{"formula": "PbWO4 (I41/a, 1 K)", "source": "measured", "unit cell": "a = 5.46 Å, c = 11.99 Å, 14.9 Å³ per atom"}
{"formula": "BaTeMo2O9 (Pca21, 293 K)", "source": "measured", "unit cell": "a = 14.87 Å, b = 5.66 Å, c = 17.68 Å, 14.3 Å³ per atom"}
{"formula": "CaMg(SiO3)2 (C2/c)", "source": "measured", "unit cell": "a = 9.74 Å, b = 8.92 Å, c = 5.25 Å"}
{"formula": "Co0.25Ni0.75Cr2O4 (Fd-3m, cubic spinel, 300 K)", "source": "measured", "unit cell": "a = 8.32 Å"}